For In₂Au, the energy gap is zero. Ga0.85In0.15Se ($E_g$ = 1.89 eV) is a semiconductor.